| Crystal | Band gap (eV) |
|---|---|
| LuCu2Si2 | 0 |
| ScCuCa0.01O2 | 3.91 |
| Cu3SbSe3 | 0.95 |
| Sr2Cu(ClO)2 | 2.0 |